PdSn has a bandgap of 0 eV. It is a metal. ScPdSi is a metal (E_g = 0 eV). YPd2Pb has no bandgap: it is a metal. Take the bandgap of potassium tetrachloropalladate(II) to be about 1.83 eV.